The band gap is 1.4 eV in osmium disilicide, against 0.9 eV in OsAs2.

LaOs4As12 is metallic, so its band gap is 0 eV.

Osmium monosilicide is a narrow-gap material with a band gap of around 0.34 eV.

The band gap of BaOs4Sb12 is 0 eV, as it is metallic.

The band gap of LaOs4P12 is 0 eV, as it is metallic.

Osmium disulfide (OsS2) has a band gap of 2.0 eV.

Osmium tetraphosphide is a narrow-gap material with a band gap of 0.4 eV.

Sc6OsTe2 is a metal (E_g = 0 eV).

TiOsP is a metal, with no band gap.